Table 9. Energy gap of some solids
Material	Eg (eV)
Y₂C₂Br₂	0
Bi₂YO₄Cl	2.5
yttria	5.6
BaY₂NiO₅	2.3